CuGa0.25In0.75Se2 exhibits a band gap of around 1.13 eV.

CuScO2 is a wide-gap material whose band gap is 3.5 eV.

Cu2Sn0.5Si0.5S3 is a semiconductor with a band gap of around 1.4 eV.

What is the band gap of YbCu2Si2? It has none, as it is a metal.

It takes around 0.78 eV to lift an electron across the band gap of Cu2GeSe3.

CsHfCuSe3 has a band gap of 1.2 eV.